With a bandgap of about 0.4 eV, Hg2GeTe4 is a narrow-gap material.

$E_g$(mercuric oxide (HgO)) = 2.2 eV.

For Hg3Te2Br2, $E_g$ = 2.7 eV.

Tl2Hg3Se4 is a semiconductor. Its bandgap is around 1.57 eV.